Measured properties

[measured] Tb3CrSe6 (Pnnm, 153 K): unit cell = a = 13.885 Å, b = 16.672 Å, c = 3.921 Å, 22.69 Å³ per atom
[measured] BaLaMnRuO6 (I4/mcm, 295 K): unit cell = a = 5.62 Å, c = 7.967 Å
[measured] Sr2ZnO2Cu2Se2 (I4/mmm, powder, tetragonal Sr2Mn3Sb2O2 type, 298 K): unit cell = a = 4.067 Å, c = 18.385 Å
[measured] Cs2AgNbSe4 (Fddd): unit cell = a = 6.11 Å
[measured] Mn1.00Ga1.04Fe1.96 (Pm-3m): unit cell = a = 3.717 Å
[measured] Cs2UBr4O2 (P21/c): unit cell = 33.64 Å³ per atom
[measured] C10H18 (P21/c, powder, 100 K): unit cell = a = 5.264 Å
[measured] TaSi2 (P6222): unit cell = a = 4.784 Å, c = 6.568 Å
[measured] YVO3 (Pnma): unit cell = b = 7.583 Å
[measured] TaS2 (P63/mmc, powder): unit cell = a = 3.317 Å, c = 12.11 Å
[measured] Sn0.732In0.192Pd3.076 (Pm-3m): unit cell = a = 3.985 Å
[measured] Pd2As (P-62m): unit cell = a = 6.65 Å, c = 3.583 Å